Some typical values of the band-gap energy are 0.65 eV for Ca3AlSb3 and 0 eV for AlFe.